RhGe₄ has no band gap: it is a metal.

Sc₆RhTe₂ is a metal (Eg = 0 eV).

NaRhO₂ (Eg = 1.8 eV) is a semiconductor.

CuRh₂S₄ has a band gap of 0 eV. It is a metal.

The band gap of RhAsS is approximately 1.2 eV.

GdRh₂Si₂ is metallic, so its band gap is 0 eV.